Values from experiment

Researchers measured Nd6Mg(SiSe7)2 (P63, 298 K) and found that its unit cell is a = 10.543 Å, c = 5.962 Å.